SrSn(PO4)2
Band gap: 3.76 eV

GaP
Band gap: 2.26 eV

Ag3PS4
Band gap: 2.43 eV

AgAlP2Se6
Band gap: 2.42 eV